The band gap of Cu₃NaSn₂O₆ is about 2.2 eV. The accepted value for the band gap of NaCu₅S₃ is around 0.49 eV. RbCuZrSe₃ is a semiconductor. Its band gap is approximately 0.95 eV. What is the band gap of CuTaO₃? It is approximately 2.23 eV. Ba₂SrSc₂Cu₂S₂O₅'s band gap is 3.12 eV. Cu1.92Zn0.98Ge0.18Si0.85Se4 is a semiconductor. Its band gap is around 1.95 eV.